Values from experiment

By experiment, one obtains for C7H13InO2 (P-1, 293 K) a unit cell of 10.41 Å³ per atom.
By experiment, one obtains for EuNi10P6 (Pnma) a unit cell of a = 15.925 Å, b = 6.478 Å, c = 8.72 Å, 13.23 Å³ per atom.
Measurements on MnCuP (Pnma, powder) yield a unit cell of a = 6.322 Å, b = 3.726 Å, c = 7.093 Å.
By experiment, one obtains for Cs3Sb2Br4.5I4.5 (P-3m1) a unit cell of a = 8.195 Å, c = 10.037 Å.
By experiment, one obtains for U2Rh2In (P4/mbm) a unit cell of c = 3.605 Å.
Measurements on NiFe2Se4 (C2/m) yield a unit cell of b = 3.54 Å.
Measurements on BaFeCuF7 (Cc) yield a unit cell of 13.19 Å³ per atom.
Measurements on NpF4 (C2/c, powder, 300 K) yield a unit cell of a = 12.676 Å, b = 10.745 Å, c = 8.306 Å.
Measurements on Ce0.9608Pr0.0392O2 (Fm-3m, nanostructure) yield a unit cell of a = 5.428 Å.
By experiment, one obtains for ZnFe2O4 (Fd-3m) a unit cell of a = 8.35 Å, 10.40 Å³ per atom.
By experiment, one obtains for LaAl2 (Fd-3m) a unit cell of a = 8.148 Å.
Measurements on CBrF3 (P21/c, 2 K) yield a unit cell of 17.63 Å³ per atom.
Measurements on Ta3Se12I (P4/mnc, 300 K) yield a unit cell of a = 9.47 Å, c = 19.049 Å.
By experiment, one obtains for RbGd2CuSe4 (Cmcm) a unit cell of a = 4.157 Å, b = 14.227 Å, c = 14.409 Å, 26.63 Å³ per atom.
Measurements on U2Cu2As3O (P4/nmm) yield a unit cell of a = 3.911 Å, c = 17.916 Å.
Measurements on BiSe (P-3m1, powder) yield a unit cell of a = 4.179 Å, c = 23.028 Å.
By experiment, one obtains for YbZn0.8Al0.2 (Pm-3m) a unit cell of a = 3.635 Å.
Measurements on DySi2Ru2 (I4/mmm) yield a unit cell of a = 4.131 Å, c = 9.4 Å, 16.04 Å³ per atom.
By experiment, one obtains for CuInTe2 (I-42d) a unit cell of a = 6.184 Å, c = 12.371 Å.
By experiment, one obtains for LaVO3 (Pnma, GdFeO3-type orthorhombic perovskite, 300 K) a unit cell of a = 5.555 Å, b = 7.849 Å, c = 5.553 Å.
Measurements on NiH10C4S2N8 (C2/c, 295 K) yield a unit cell of 9.91 Å³ per atom.
By experiment, one obtains for PdF4 (Fdd2) a unit cell of a = 9.24 Å, b = 9.339 Å, c = 5.828 Å, 12.57 Å³ per atom.
By experiment, one obtains for C15H4Fe2O6S2 (P21/c, 123 K) a unit cell of 13.68 Å³ per atom.
Measurements on AlIr (Pm-3m, polycrystal) yield a unit cell of a = 2.988 Å.
Measurements on Ba2Sm2Fe4O11 (Pmna) yield a unit cell of a = 15.477 Å, b = 3.896 Å, c = 7.968 Å, 12.64 Å³ per atom.
By experiment, one obtains for Tm4InNi2Ge4 (C2/m, 293 K) a unit cell of 19.06 Å³ per atom.
By experiment, one obtains for CsSnBr2Cl (Pm-3m) a unit cell of a = 5.74 Å.
By experiment, one obtains for Ga0.47Cu3.53(OH)6Cl2 (R-3m, herbertsmithite type, rhombohedral, hexagonal setting) a unit cell of a = 6.835 Å, c = 13.959 Å.
Measurements on C5H4 (P21/c, 80 K) yield a unit cell of 9.50 Å³ per atom.
By experiment, one obtains for ReO2 (P42/mnm, powder) a unit cell of a = 4.798 Å, c = 2.808 Å.
Measurements on Ba3Mn2O8 (R-3m, powder, rhombohedral (hexagonal setting), hexagonal setting, 300 K) yield a unit cell of a = 5.711 Å, c = 21.444 Å.
By experiment, one obtains for Nd2P3Au (P21/c) a unit cell of 21.30 Å³ per atom.